Zr5Te4 (I4/m, 298.15 K) was studied experimentally, and its standard entropy equals 330 J/(mol K).
As measured, CuSO4 (Pnma, 298.15 K) is found to have a standard entropy of 109 J/(mol K).
As measured, Fe2SiO4 (Pnma, 298.15 K) is found to have a standard entropy of 151 J/(mol K).
As measured, BaZrO3 (Pm-3m, polycrystal, 298.15 K) is found to have a standard entropy of 126 J/(mol K).
As measured, Mg2P2O7 (P21/c, 298.15 K) is found to have a standard entropy of 154.9 J/(mol K).
TiNiO3 (R-3, polycrystal, 298.15 K) was studied experimentally, and its standard entropy equals 90.9 J/(mol K).
Nd(HO)3 (P63/m, 298.15 K) was studied experimentally, and its standard entropy equals 129.9 J/(mol K).
Ag3AuSe2 (I4132, powder, 298.15 K) was studied experimentally, and its standard entropy equals 290.8 J/(mol K).